composition, source, band gap [eV]
"Cd0.6Mg0.4Te (F-43m, free-exciton level from reflection and luminescence excitation spectra, 5 K)", measured, 2.4
ZnSnAs2 (I-42d), measured, 0.6
"MnSiN2 (Pna21, powder, diffuse reflectance)", measured, 3.5
"Sn2SbS1.8Se0.2I3 (Cmcm, diffuse reflectance)", measured, 1.6
"Pb3O4 (P42/mbc, film, minium, diffuse reflectance UV-Vis spectroscopy)", measured, 2.1
"Cs(Bi2Te3)2 (C2/m, powder, infrared diffuse reflectance, 295 K)", measured, 0.1
"Ge0.88Sn0.12S (Pnma, nanostructure, diffuse reflectance)", measured, 1.5
"Ba3Sc2Cu2S2O5 (I4/mmm, powder, diffuse reflectance)", measured, 3.3
"Ge0.914Sn0.086 (Fd-3m, diamond-structure random alloy, photoluminescence, 20 K)", measured, 0.6
"NbCu3Se4 (P-43m, optical)", measured, 2.1
"HfS0.51Se1.49 (P-3m1, optical absorption edge, 300 K)", measured, 1.3
"Zn0.07Cd0.93S (P63mc, Schottky-diode photocurrent threshold, 295 K)", measured, 2.5
ZnSe (F-43m), measured, 2.8
"Cu4Sn7S16 (R-3m, powder, rhombohedral, UV-Vis diffuse reflectance, 300 K)", measured, 0.6
"LaMnO3 (Pnma, orthorhombic perovskite)", measured, 1.3
"GaSeB0.001 (P63/mmc, optical absorption, 295 K)", measured, 2.0